Some typical values of the band-gap energy are 1.3 eV for Tl₂SnSe₃, 2.71 eV for Na₂ZnSn₂S₆, 0 eV for SrSnP and 0.92 eV for Cu₄SnS₄.